Laboratory data

MnSiO3 (P-1) | lab-measured | unit cell 11.60 Å³ per atom
Ni0.382Fe2.608O4 (Fd-3m, 295 K) | lab-measured | unit cell a = 8.377 Å
SiBi12O20 (I23) | lab-measured | unit cell a = 10.08 Å, 15.52 Å³ per atom
UBC (Cmcm, 295 K) | lab-measured | unit cell a = 3.593 Å, b = 11.989 Å, c = 3.347 Å
Sr(ZnSb)2 (P-3m1, polycrystal) | lab-measured | unit cell a = 4.5 Å, c = 7.716 Å
Ca2Ru2O7 (Fd-3m, cubic pyrochlore, 300 K) | lab-measured | unit cell a = 10.197 Å
MgNiCo (P63/mmc) | lab-measured | unit cell a = 4.837 Å, c = 7.888 Å
U2PbSe5 (P21/c) | lab-measured | unit cell 25.70 Å³ per atom
Zn4B6SeO12 (I-43m, 200 K) | lab-measured | unit cell a = 7.682 Å, 9.86 Å³ per atom
KYTe2O6 (Pnma, 298 K) | lab-measured | unit cell a = 13.563 Å, b = 5.991 Å, c = 8.56 Å, 17.39 Å³ per atom
K4Na2Si6O15 (C2/c, 150 K) | lab-measured | unit cell 14.72 Å³ per atom
Zr2V3Fe (Fd-3m) | lab-measured | unit cell a = 7.3 Å